Measured properties

Q: What band gap has been measured for Cd0.908Zn0.092Te (F-43m, zinc blende alloy, surface photovoltage spectroscopy, 300 K)?
A: 1.6 eV.

Q: What band gap has been measured for Sb2Te3 (R-3m, rhombohedral tetradymite-type, tunnelling spectroscopy, 4.2 K)?
A: 0.3 eV.

Task: give the experimental result for SiC (P63mc, doped, 6H polytype, optical transmission, 300 K).
Answer: band gap 3.0 eV

Q: What band gap has been measured for ZnTe (F-43m, 2 K)?
A: 2.4 eV.

Task: give the experimental result for SbSeI (Pnma, film, orthorhombic, UV-vis transmission spectroscopy).
Answer: band gap 1.7 eV

Task: give the experimental result for Cu7GeSe5I (F-43m, cubic argyrodite, optical absorption).
Answer: band gap 1.4 eV

Q: What band gap has been measured for Sn3PO4F3 (R3, powder, diffuse reflectance, 295 K)?
A: 4.3 eV.

Task: give the experimental result for In0.028Ga0.972N (F-43m, film, absorption edge in photoluminescence excitation, 7 K).
Answer: band gap 3.2 eV

Q: What band gap has been measured for InSe (R3m, nanostructure, 5 layers, Photoluminescence, 300 K)?
A: 1.5 eV.

Task: give the experimental result for CsHgBr3 (P32, powder, trigonal noncentrosymmetric, UV-vis diffuse reflectance).
Answer: band gap 3.0 eV

Task: give the experimental result for TmVO4 (I41/amd, optical measurement).
Answer: band gap 3.7 eV

Q: What band gap has been measured for KAl0.33Te1.67O6 (Fd-3m, diffuse reflectance)?
A: 2.0 eV.

Q: What band gap has been measured for PbGa2S4 (Fddd, optical absorption, 300 K)?
A: 2.9 eV.

Task: give the experimental result for NaCl (Fm-3m).
Answer: band gap 9.0 eV

Task: give the experimental result for Ba2CoWO6 (Fm-3m, powder, diffuse reflectance).
Answer: band gap 2.5 eV

Task: give the experimental result for Mg2Ge0.4Si0.6 (Fm-3m, intrinsic resistivity against temperature).
Answer: band gap 0.8 eV

Task: give the experimental result for ZnTe (F-43m, film, cubic zincblende, optical transmission).
Answer: band gap 2.2 eV

Task: give the experimental result for Mo0.995Re0.005Se2 (P63/mmc, optical absorption).
Answer: band gap 1.1 eV

Q: What band gap has been measured for ZnSe0.947O0.053 (F-43m, free-exciton photoluminescence versus temperature, 0 K)?
A: 2.4 eV.

Q: What band gap has been measured for LaOBr (P4/nmm, powder, diffuse reflectance)?
A: 5.3 eV.

Q: What band gap has been measured for Na2Ta4O11 (R-3c, powder, UV-vis diffuse reflectance)?
A: 4.1 eV.

Q: What band gap has been measured for CdS (F-43m, film, cubic (zincblende), optical transmission, 300 K)?
A: 2.4 eV.

Q: What band gap has been measured for GaSe (P-6m2, layered hexagonal, 77 K)?
A: 2.1 eV.

Task: give the experimental result for Ba5Nb4O15 (P-3m1, powder, diffuse reflectance onset).
Answer: band gap 3.9 eV